| Compound | Gap (eV) |
|---|---|
| lithium thiogermanate | 4.13 |
| germanium diselenide | 2.5 |
| Pb0.94Ge0.06Se | 0.28 |
| Na2In2GeSe6 | 2.47 |